The band gap of SrCr2As2 is 0 eV, as it is metallic. SrZnSnS4's band gap is 2.83 eV. The conduction band of SrBi2O6 lies approximately 1.93 eV above its valence band. The band gap of Ba0.5Sr0.5Nb2O6 (3.4 eV) is narrower than that of strontium oxide (5.8 eV). For SrSn4, the band gap is zero. SrNi2As2 is a metal, with no band gap. $E_g$(Ba0.4Sr0.6Nb2O6) = 3.35 eV. SrPt2As2 is a metal, with no band gap. What is the band gap of strontium metaniobate (SrNb2O6)? It is 4.18 eV.